C14H14N2O2 possesses a bandgap of 2.5 eV.

NaSc(SeO3)2 has a 5.5 eV bandgap.